Band gap
- Ba2AsSbSe5: 1.43 eV
- ZnGeAs2: 1.15 eV
- Cu3Au: 0 eV
- AlAu4: 0 eV
- LaAl3Au: 0 eV
- Rb2Au2Cd2S4: 2.81 eV
- U3Au3Sn4: 0 eV
- EuAu5: 0 eV
- La3Sb4Au3: 0.15 eV
- Rb3AuP2Se8: 2.22 eV